Values from experiment

compound	value (measured) [fraction of Zn replaced (x)]
TiZn2O4 (Fd-3m, powder): Fraction x of the Zn in Zn2TiO4 replaced by Li plus charge-compensating Ti (Li1.33xZn2-2xTi1+0.67xO4, 3 Zn -> 2 Li + 1 Ti) at which the face-centred cubic spinel gives way, with rising x, to a primitive cubic spinel with Li and Ti ordered on the octahedral sites; with less Li the solid solution stays face-centred like the host	0.5